Fe1.4Co0.6MnSi (Fm-3m, L2_1 full Heusler, 300 K) was studied experimentally, and its unit cell equals a = 5.658 Å.

SmH14C2S3NO14 (P-1, 296 K) was studied experimentally, and its unit cell equals 10.81 Å³ per atom.

CeH7C2SO8 (P-1, 100 K) was studied experimentally, and its unit cell equals 9.84 Å³ per atom.

As measured, SrSiO3 (P-1) is found to have a unit cell of a = 6.874 Å, b = 6.894 Å, c = 9.717 Å.